Going from GaP0.8As0.2 to Zn₂InGaO₅, the forbidden gap rises from 2.2 eV to 3.23 eV. For GaSe0.7Te0.3, $E_g$ = 1.79 eV. Lithium gallium nitride is known to have a forbidden gap of about 4.15 eV. CsGaSe₃'s forbidden gap is 2.17 eV. For Zn0.51Mn0.49Ga2Se4, $E_g$ = 2.38 eV. What is the forbidden gap of RbGaGeS₄? It is around 3.26 eV. Another example is Ga0.997B0.003Se, with a forbidden gap of about 1.96 eV. The conduction band of GaFeO₃ lies about 2.7 eV above its valence band. Lithium gallium diselenide (LiGaSe₂) has a forbidden gap of about 3.57 eV.